LaNi12B6 is a metal (Eg = 0 eV).

For NiAl3, the band gap is zero.

NiAl is a metal, with no band gap.

Ni3Mn is a metal (Eg = 0 eV).

NpNiSi2 is metallic, so its band gap is 0 eV.

The band gap of Bi3Ni is 0 eV, as it is metallic.

The band gap of SrNiSn3 is 0 eV, as it is metallic.

For Ni3TeO6, Eg = 2.6 eV.

MoNiP has a band gap of 0 eV. It is a metal.

U3Ni3Sb4's band gap is 0.27 eV.